Laboratory data

Q: What highest zone-centre phonon has been measured for BiSI (Pnma, film, orthorhombic paraelectric)?
A: 285 cm⁻¹.

Task: give the experimental result for KF (Fm-3m, film).
Answer: highest zone-centre phonon 191 cm⁻¹

Q: What highest zone-centre phonon has been measured for VCu3Se4 (P-43m, nanostructure)?
A: 343 cm⁻¹.

Task: give the experimental result for YbVO4 (I41/amd).
Answer: highest zone-centre phonon 901 cm⁻¹

Task: give the experimental result for TiFeBiPbO6 (P4mm).
Answer: highest zone-centre phonon 690 cm⁻¹

Task: give the experimental result for Mn0.53Fe0.47CO3 (R-3c, 296 K).
Answer: highest zone-centre phonon 1430 cm⁻¹

Task: give the experimental result for Ba2AgSi3 (Fddd, film, 295 K).
Answer: highest zone-centre phonon 410 cm⁻¹

Task: give the experimental result for Ba2CoWO6 (Fm-3m, powder).
Answer: highest zone-centre phonon 800 cm⁻¹

Q: What highest zone-centre phonon has been measured for Cs2LiInCl6 (R-3m, powder)?
A: 321 cm⁻¹.

Task: give the experimental result for PbC2(SN)2 (C2/c, powder, 295 K).
Answer: highest zone-centre phonon 2030 cm⁻¹

Q: What highest zone-centre phonon has been measured for FeSi (P213, cubic B20, 4 K)?
A: 454 cm⁻¹.

Task: give the experimental result for Ca0.86Sr0.14CuO2 (P4/mmm).
Answer: highest zone-centre phonon 583 cm⁻¹

Task: give the experimental result for MoSSe (P3m1, film, 1 layer, 10 K).
Answer: highest zone-centre phonon 442 cm⁻¹

Q: What highest zone-centre phonon has been measured for DyFeO3 (Pnma, orthorhombic perovskite, Pnma setting)?
A: 639 cm⁻¹.

Task: give the experimental result for MoO3 (Pnma, alpha, orthorhombic layered, 300 K).
Answer: highest zone-centre phonon 992 cm⁻¹

Task: give the experimental result for Zn3P2 (P42/nmc).
Answer: highest zone-centre phonon 362 cm⁻¹

Task: give the experimental result for ZnSe (F-43m, 300 K).
Answer: highest zone-centre phonon 205 cm⁻¹

Task: give the experimental result for Te (P3121, film).
Answer: highest zone-centre phonon 142 cm⁻¹

Task: give the experimental result for CuS (P63/mmc, film, hexagonal covellite).
Answer: highest zone-centre phonon 471 cm⁻¹

Task: give the experimental result for Zn0.83Mn0.17Se (F-43m, 80 K).
Answer: highest zone-centre phonon 226 cm⁻¹

Q: What highest zone-centre phonon has been measured for Eu2O3 (C2/m)?
A: 579 cm⁻¹.

Q: What highest zone-centre phonon has been measured for TiCoO3 (R-3, powder)?
A: 695 cm⁻¹.

Task: give the experimental result for Mn(GaSe2)2 (I-4, 295 K).
Answer: highest zone-centre phonon 255 cm⁻¹

Task: give the experimental result for Gd2Sn2O7 (Fd-3m).
Answer: highest zone-centre phonon 741 cm⁻¹